For cobalt diantimonide (CoSb2), the band gap is around 0.17 eV.

Dicobalt boride is metallic, so its band gap is 0 eV.

Tricobalt boride (Co3B) is a metal (E_g = 0 eV).

KCo2As2 has a band gap of 0 eV. It is a metal.

The accepted value for the band gap of Co2Ge3Te3 is 0.77 eV.

Y3Co is a metallic conductor, and has no band gap.

CoGa3 is a metallic conductor, and has no band gap.

Co2MnSi is a metal, with no band gap.

LuCoC2 has a band gap of 0 eV. It is a metal.

For Ca3Co4Sn13, the band gap is zero.